CaAuIn2 is a metallic conductor, and has no band gap.

How wide is the band gap in lanthanum(III) iodide (LaI3)? It's around 3.3 eV.